CuFe2Ge2 has no gap: it is a metal. GeO2 (rutile) has a wider gap (4.68 eV) than Rb4GeP4S12 (3.0 eV). Li2Mg2Ge2S6 is known to have a gap of about 3.18 eV. LaPd2Ge2 is a metal, with no gap. Another example is Cs2CdGe3S8, with a gap of around 3.38 eV. Mg2GeSe4 possesses a gap of around 2.02 eV. What is the gap of Pb2GeSe4? It is approximately 1.42 eV. The gap of Zr5Ge3 is 0 eV, as it is metallic. MnGe is a metal, with no gap.